The band gap is 2.12 eV for Ag2BaGeS4, 0.28 eV for Pb0.88Ge0.12Se, 0 eV for Sm(FeGe)2, 0.59 eV for Ge0.914Sn0.086, 1.71 eV for KEuGeS4, 2.64 eV for LiGaGe2Se6, 0 eV for CeCu2Ge2, 0 eV for UGe3, 2.62 eV for Nd4(GeS4)3 and 3.27 eV for Cs2HgGe3S8.